Eg(Re6Se8Cl2) = 1.58 eV.

How wide is the band gap in SiH0.8O0.1Cl0.1? It's 2.53 eV.

Eg(tin(II) chloride) = 3.9 eV.

Cs3Sb0.96Bi1.04Cl9 is a semiconductor with a band gap of 2.83 eV.

Pb2TiOF(SeO3)2Cl has a 3.34 eV band gap.

Consider lead dichloride, which has a band gap of 4.88 eV.

NaBi3O4Cl2 is a wide-gap material whose band gap is 3.04 eV.

Consider RbZn2BO3Cl2, which has a band gap of 6.26 eV.

CeClO has a band gap of 3.05 eV.

For Cs2SnI0.43Cl5.57, Eg = 3.32 eV.